Another example is Li2TiTeO6, with an energy gap of about 3.67 eV. What is the energy gap of Li2SrMn2N2? It has none, as it is a metal. Lithium zinc thiophosphate has a wider energy gap (3.38 eV) than LiMgBi (0.4 eV).